BaNbO₂N is a semiconductor. Its bandgap is 1.7 eV.

With a bandgap of 2.49 eV, BaHgGeSe₄ is a semiconductor.

BaCoSO is a semiconductor whose bandgap is about 1.3 eV.

The accepted value for the bandgap of BaZn₂As₂ is 0.23 eV.